Consider K2Ag2SnSe4, which has a bandgap of 1.8 eV.

The valence and conduction bands of AgIn0.95Sn0.05O2 are separated by about 2.05 eV.

What is the bandgap of Ag3Sb? It has none, as it is a metal.

CuAgZnSnS4 is a semiconductor. Its bandgap is 1.4 eV.